What is the gap of SrPt₂? It has none, as it is a metal. For Sr₂Mg(BO₃)₂, the gap is 7.21 eV. How wide is the gap in Sr0.25Pb1.75GeSe4? It's 1.45 eV. SrEr₂S₄ has a gap of 3.54 eV. For SrTi(PO₄)₂, the gap is around 3.6 eV. SrTmCuS₃ exhibits a gap of 2.57 eV.